Reported measurements

Ga2O3 (C2/m, 273 K) by measurement -> unit cell 10.4 Å³ per atom